For BaFe2Se3, the band gap is 0.25 eV.

Cu3PS3Se possesses a band gap of 2.06 eV.

The accepted value for the band gap of Tl2Hg3Se4 is around 1.57 eV.

FeNi2Se4 has a band gap of 0 eV. It is a metal.

Consider Na6ZnSe4, which has a band gap of 3.0 eV.

KHfCuSe3 (E_g = 1.3 eV) is a semiconductor.